The energy gap is 1.98 eV for Ga₂GeSnSe₆, 1.07 eV for SnZrSe₃, 1.2 eV for Cu₂Se, 2.3 eV for La₂Se₃, 1.5 eV for BiSeBr, 1.27 eV for Ga₂SeTe₂, 1.42 eV for CuGaSnSe₄, 1.88 eV for KEuPSe₄, 1.08 eV for Tl₂Sn(AsSe₃)₂ and 3.7 eV for BaSe.